Measured properties

| composition | value [cm-1], experimental |
|---|---|
| LiNbO3 (R3c): Crystal-field parameter Dq of the 3d levels of a Co3+ dopant ion in LiNbO3 (the octahedral t2g-eg splitting is 10 Dq), from its optical absorption bands; a single-ion level splitting, not a change of the band gap | 1600 |
| Ga2O3 (R-3c): Frequency of the upper A2u infrared TO phonon with all Ga of corundum Ga2O3 replaced by Al (sapphire); up from 545.0 cm-1 with no Al | 582.7 |